Band-gap energy
- Ir₃La: 0 eV
- La0.92Bi1.08S3: 0.98 eV
- La₂Mo₃O₁₂: 3.6 eV
- La₃LuSe₆: 1.26 eV